The accepted value for the forbidden gap of silver bismuth telluride is approximately 0.3 eV. AgSb0.3Bi2.7S5 is a semiconductor with a forbidden gap of 0.6 eV.